Table 2. Band gap of some solids
Material	$E_g$ (eV)
HfS0.8Se1.2	1.54
BaHf0.64Zr0.36S3	1.96
HfS1.36Se0.64	1.66
Hf0.75Nb0.25	0
CoHf2	0
HfMo2	0
Ta0.5Hf0.5N0.5O1.5	2.27
NiHf2	0
HfSe3	1.02
CsHfCuS3	1.7